The band gap of PbBiO2Cl (2.55 eV) is narrower than that of Hg3Bi2S2Cl8 (3.26 eV). It takes about 1.86 eV to lift an electron across the band gap of Bi2ClIO2. The conduction band of La3Se4Cl lies 1.75 eV above its valence band. Pb2VO2(SeO3)2Cl possesses a band gap of around 2.41 eV. Take the band gap of C5H6ClN3O2 to be around 2.87 eV.